LaNi₉Si₄ is a metal ($E_g$ = 0 eV).

Ca₃SiO ($E_g$ = 0.87 eV) is a semiconductor.

What is the band gap of dipalladium silicide (Pd₂Si)? It has none, as it is a metal.

The band gap of In0.8Ga1.2HgSe4 is 1.89 eV.

The band gap is 2.42 eV in ZnSe0.91Te0.09, against 2.15 eV in AgGaGe₂Se₆.